| Crystal | Forbidden gap (eV) |
|---|---|
| Eu2ZnGe2S6O | 2.35 |
| Li0.95Zn0.05Ge1.95Ga0.05N3 | 3.81 |
| Li0.1Zn0.9Ge1.1Ga0.9N3 | 3.1 |
| Zn4B6O12Se | 4.42 |